For Bi₇O₅F₁₁, $E_g$ = 4.05 eV. PrFeO₃ is a semiconductor with a forbidden gap of 1.99 eV. Take the forbidden gap of CaMnGe₂O₆ to be 3.44 eV. The forbidden gap of ScCuCa0.01O2 is 3.91 eV.